K0.8Fe1.6Se2 is characterized by a band gap of 0.5 eV.

How wide is the band gap in AgIn₅Se₈? It's 1.1 eV.

SnSe₂ is a semiconductor with a band gap of approximately 1.0 eV.

For NaYbSe₂, Eg = 1.9 eV.

Take the band gap of NaSbSe₂ to be around 1.3 eV.

WSe₂ is a semiconductor with a band gap of approximately 1.2 eV.

BaCuSeF is a semiconductor with a band gap of around 3.0 eV.

The band gap in CrSbSe₃ amounts to approximately 0.7 eV.

LaS0.254Se0.746F has a 2.28 eV band gap.

TbMo₆Se₈ is a metallic conductor, and has no band gap.